The accepted value for the band gap of Zn0.51Mn0.49Ga2Se4 is approximately 2.38 eV.

With a band gap of 0.6 eV, Mn4Si7 is a semiconductor.

Mn has no band gap: it is a metal.

Another example is Mn2Ga2S5, with a band gap of 1.58 eV.

Mn0.5Cd0.5S exhibits a band gap of approximately 2.24 eV.

MnSb2Se4 is a narrow-gap material whose band gap is approximately 0.31 eV.